Experimental results

## GaPd (P213, 295 K)
Measured results
unit cell: a = 4.897 Å, 14.68 Å³ per atom

## C3H2O (C2/c)
Measured results
unit cell: 9.71 Å³ per atom

## ZrNiAl (P-62m)
Measured results
unit cell: c = 3.466 Å

## K2CaC2O6 (R-3m)
Measured results
unit cell: a = 5.38 Å, c = 18.12 Å, 13.76 Å³ per atom

## NbFeO4 (P2/c)
Measured results
unit cell: 10.82 Å³ per atom

## Eu5V3S6O7 (Pmmn)
Measured results
unit cell: a = 3.673 Å, b = 17.463 Å, c = 10.007 Å, 15.28 Å³ per atom

## EuHBr (P4/nmm, powder)
Measured results
unit cell: c = 7.215 Å

## LiSbF6 (R-3)
Measured results
unit cell: a = 5.18 Å, c = 13.6 Å

## CdI2 (P63mc, 4-layer polytype)
Measured results
unit cell: c = 13.67 Å

## Gd3NbS3O4 (Pna21, 293 K)
Measured results
unit cell: a = 6.645 Å, b = 14.181 Å, c = 7.587 Å, 16.25 Å³ per atom

## LaNi5 (P6/mmm)
Measured results
unit cell: a = 5.008 Å, c = 3.983 Å, 14.42 Å³ per atom

## Cu2GeS2.4Se0.6 (Cc)
Measured results
unit cell: a = 6.501 Å, b = 11.403 Å, c = 6.503 Å

## EuAsO4 (I41/amd, 295 K)
Measured results
unit cell: a = 7.162 Å, c = 6.375 Å, 13.62 Å³ per atom

## K2LiGaAs2 (Cmce)
Measured results
unit cell: a = 12.445 Å, b = 15.243 Å, c = 6.232 Å, 24.63 Å³ per atom

## BiSBr0.55Cl0.45 (Pnma)
Measured results
unit cell: a = 8.025 Å, b = 4.033 Å, c = 9.857 Å

## C9H10Br3NO (P-1, 150 K)
Measured results
unit cell: 11.17 Å³ per atom